YRh3B is a metallic conductor, and has no band gap. Pr2Rh3Ge5 is metallic, so its band gap is 0 eV. Bi4Rh is a metal ($E_g$ = 0 eV). LaRhGe3 is a metal ($E_g$ = 0 eV). CeRhIn5 is a metallic conductor, and has no band gap. Ce5Rh4 has no band gap: it is a metal.